For Na6ZnSe4, $E_g$ = 3.0 eV. The band gap of Pb7Bi4Se13 is around 0.29 eV.